caesium bromide (CsBr)
Band gap: 7.3 eV

Cs2TiI2Br4
Band gap: 1.38 eV

CuSe3Br
Band gap: 2.0 eV

CuTeBr
Band gap: 1.4 eV

BaBrI
Band gap: 5.58 eV

Re6S8Br2
Band gap: 1.7 eV